Values from experiment

compound	hyperfine field (experimental) [T]
EuAl2 (Fd-3m, at liquid-helium temperature, by Mössbauer spectroscopy, for Eu)	28
CaV2O4 (Pnma, at 4.2 K, by zero-field nuclear magnetic resonance, on a single crystal, for V)	21